CsMgCl3 is an insulator. Its band gap is 8.5 eV. Another example is Cs2In2Cl6, with a band gap of 3.0 eV.